| Material | Eg (eV) |
|---|---|
| CoAs | 0 |
| CeCo₉Si₄ | 0 |
| CoGe | 0 |
| UCoGa₅ | 0 |
| CoU₆ | 0 |
| SrCo₂Al₉ | 0 |